Laboratory data

compound & method & value [1] \\
\hline
Ir0.5Pt0.5 (Fm-3m, fcc solid solution, 300 K): B0', third-order Birch-Murnaghan fit & experiment & 6 \\
TmPO4 (I41/amd, powder, zircon): B0' & experiment & 4.7 \\
Tm2O3 (Ia-3, nanostructure, cubic C-type): B0', third-order Birch-Murnaghan & experiment & 5 \\
MgO (Fm-3m, 4 K): Ground-state g-factor of the spin S = 1 Ni2+ ion on a Mg site in MgO with nominally 450 ppm Ni, at 4 K (the ion's saturation moment is g times S in Bohr magnetons); it agrees with the accepted 2.214 within the field calibration & experiment & 2.24 \\
SrRuO3 (Pnma, film, perovskite): biaxial Poisson ratio from c axis versus in-plane strain (2 means volume conservation) & experiment & 0.62 \\
Re (P63/mmc): Mode Grüneisen parameter, -dln(frequency)/dln(volume), of the E2g Raman phonon of Re in the zero-pressure limit, under high pressure rather than uniaxial stress along c; positive means that the mode stiffens on compression & experiment & 1.76 \\
Pd (Fm-3m): Nearest-neighbour Warren-Cowley short-range order parameter of fcc Pd-Pt with 51 at.% Pt annealed at 873 K (zero is random; negative means Pd-Pt neighbours are preferred) & experiment & -0.1 \\
GaN (P63mc, film): Axial ratio c/a of wurtzite ScxGa1-xN at x = 0.17, lowered from 1.635 in the Sc-free film & experiment & 1.595 \\
HoNbO4 (C2/c, powder, fergusonite, monoclinic, 300 K): B0', quasi-hydrostatic data below 10 GPa & experiment & 4.2 \\
EuMnO3 (Pnma, powder, orthorhombic perovskite, 300 K): B0' at room pressure, Murnaghan fit & experiment & 4.4 \\
LiNbO3 (R3c): Mode Grüneisen parameter (-dln(frequency)/dln(volume)) of the E(TO) Raman mode near 580 cm-1 under hydrostatic pressure; positive means the frequency rises on compression & experiment & 0.84 \\
Er2Si4N6C (P21/c, powder, monoclinic, pseudohexagonal cell): B', third-order Birch-Murnaghan fit up to 21 GPa & experiment & 4.5 \\
MnS2 (Pa-3, powder, pyrite, 300 K): B' from Birch-Murnaghan fit to measured volumes & experiment & 5.1 \\
ReB2 (P63/mmc): Rise of the bulk modulus with hydrostatic pressure, dK/dP at zero pressure (positive means stiffening), from an equation of state with K0 = 366 GPa fitted to the hydrostatic component of compression extracted from radial diffraction up to 74 GPa & experiment & 4.3 \\
LiNiO2 (R-3m, powder, 100 K): In-plane lattice ratio a/b of the Jahn-Teller-distorted C2/m phase of LiNiO2 at 100 K, raised from the value of 1.732 that undistorted R-3m has in the same monoclinic cell & experiment & 1.7485 \\
Fe3S (I-4, powder, tetragonal, 300 K): K' at zero pressure, third-order Birch-Murnaghan fit to own and earlier 300 K data, V0 fixed at 377.0 A3 & experiment & 5.1 \\
InP (F-43m, 295 K): Pressure derivative dB/dP of the bulk modulus of zinc-blende InP at zero pressure and room temperature (±0.2; positive means stiffening under compression), from a Murnaghan fit to the volume measured up to 10.8 GPa & experiment & 4 \\
SrRuO3 (Pnma, film): Poisson ratio along the pseudocubic axes (transverse contraction per unit axial extension under uniaxial stress; positive means the lattice narrows when stretched). It was derived from biaxially strained (001) epitaxial films, not from uniaxial loading, as e_c/(e_c - 2 e_a), with e_c the out-of-plane and e_a the in-plane strain & experiment & 0.33 \\
LaSe (Fm-3m, powder): Pressure derivative of the bulk modulus, B' = dB/dP, of rock-salt LaSe from its measured pressure-volume curve (positive means it stiffens under compression); uncertainty 0.3 & experiment & 4.7 \\
CoZr2 (I4/mcm, tetragonal CuAl2-type, 303 K): B0' from 3rd-order Birch-Murnaghan fit to measured V(P) & experiment & 6 \\
TiN (Fm-3m): Mode Grüneisen parameter, -dln(frequency)/dln(volume), of the Raman band assigned to transverse optical (TO) phonons, on compression up to about 60 GPa (positive: frequency rises with pressure); uncertainty 0.04 & experiment & 0.93 \\
ZnSnP2 (I-42d, powder): Average phosphorus position parameter u (0.25 = undisplaced) of partly disordered ZnSnP2, with refined Zn/Sn long-range order parameter 0.489 (25.5% antisite occupancy); up from 0.234 at order parameter 0.968 & experiment & 0.248 \\
MgTi2O5 (Cmcm): Ratio of the linear compression of the 10.0 A axis (c in Cmcm) to that of the 3.7 A axis (a in Cmcm) in a cation-disordered crystal under hydrostatic pressure up to 7.51 GPa; above 1 means the 10.0 A axis is softer & experiment & 1.85 \\
Be (P63/mmc, hexagonal close-packed (alpha), 300 K): K0', third-order Birch-Murnaghan fit to p-V data & experiment & 3.584 \\